Table 6. Band gap of some solids
Material	Eg (eV)
RbHgSbSe3	1.75
Rb3Sb	1.0
Rb	0
Rb2SnBr3Cl3	3.14